According to lab measurements, LiZnN (F-43m, at an unstated temperature) has a band gap of 1.91 eV.
In the laboratory, Zn3In2S6 (P3m1, powder, diffuse reflectance) shows a band gap of 2.74 eV.
According to lab measurements, CsCuCe2S6 (Immm, powder, diffuse reflectance, 295 K) has a band gap of 2.0 eV.
In the laboratory, LaGaO3 (Pnma) shows a band gap of 4.4 eV.
According to lab measurements, RuS1.90 (Pa-3, optical absorption) has a band gap of 1.25 eV.
In the laboratory, Bi2TeSe2 (R-3m, ARPES at 10-80 K) shows a band gap of 0.25 eV.
According to lab measurements, (Al0.24Ga0.73In0.03)2O3 (C2/m, monoclinic beta-Ga2O3 type, spectroscopic ellipsometry) has a band gap of 5.14 eV.
In the laboratory, GeS0.41Se0.59 (Pnma, diffuse reflectance) shows a band gap of 1.37 eV.
In the laboratory, Ge0.95Sn0.05S (Pnma, nanostructure, diffuse reflectance) shows a band gap of 1.55 eV.
According to lab measurements, K7TaAs4 (Pmn21) has a band gap of 1.8 eV.
According to lab measurements, MnGeN2 (Pna21, powder, diffuse reflectance) has a band gap of 2.5 eV.
According to lab measurements, Zn0.9995Pd0.0005O (P63mc, nanostructure, UV-vis absorption, 295 K) has a band gap of 3.23 eV.
In the laboratory, Sr2NiWO6 (I4/m, powder, UV-vis diffuse reflectance) shows a band gap of 3.3 eV.
According to lab measurements, Cu2.10Zn1.02Ge0.77Si0.20Se4 (I-4, diffuse reflectance) has a band gap of 1.41 eV.
According to lab measurements, AgBiO3 (R-3, powder, UV-Vis diffuse reflectance) has a band gap of 0.75 eV.
According to lab measurements, Cs2NaFeCl6 (Fm-3m) has a band gap of 2.07 eV.
According to lab measurements, ZnS (F-43m, nanostructure, diffuse reflectance) has a band gap of 3.6 eV.
According to lab measurements, KSrPS4 (Pnma, powder, orthorhombic, TlEuPS4 type, UV-vis diffuse reflectance, 300 K) has a band gap of 3.92 eV.
In the laboratory, Zn3WN4 (Pmn21, powder, diffuse reflectance) shows a band gap of 4.0 eV.
According to lab measurements, NiO (Fm-3m, rocksalt, reflectance) has a band gap of 3.8 eV.
In the laboratory, NiO (R-3m, nanostructure, UV-vis absorption) shows a band gap of 3.65 eV.
According to lab measurements, Cu2O (Pn-3m, cubic cuprite, optical spectroscopy (quoted), 4 K) has a band gap of 2.17 eV.
According to lab measurements, In2O3 (Ia-3, cubic bixbyite, photoemission) has a band gap of 2.7 eV.
According to lab measurements, Tl2S (R3, anti-CdI2-type superstructure, optical absorption) has a band gap of 1.12 eV.